Some typical values of the energy gap are 4.42 eV for Zn4B6O12Se, 1.4 eV for zinc indium telluride, 1.51 eV for lithium zinc arsenide (LiZnAs) and 0 eV for ZrZn2.